Measured properties

ZrGeTe (P4/nmm) | measured | unit cell a = 3.866 Å, c = 8.599 Å, 21.42 Å³ per atom
U(HO2)2 (Cmce) | measured | unit cell a = 4.242 Å, b = 10.302 Å, c = 6.868 Å
Cu2SnS0.9Se2.1 (Cc) | measured | unit cell a = 6.86 Å
V1.92Mn0.08AlC (P63/mmc) | measured | unit cell a = 2.914 Å, c = 13.142 Å